LaAg has an energy gap of 0 eV. It is a metal. LaRh₂ has an energy gap of 0 eV. It is a metal. La₄As₃ is a metallic conductor, and has no energy gap. The energy gap in Ba₂La₂Zn(WO₆)₂ amounts to 3.75 eV. LaPdBi is a narrow-gap material with an energy gap of approximately 0.05 eV. La₃InO has an energy gap of 0 eV. It is a metal.